Band gap
- TmMo6Se8: 0 eV
- Re6Se8Cl2: 1.58 eV
- PdSe: 0.2 eV
- Cs2Ga2Se5: 2.08 eV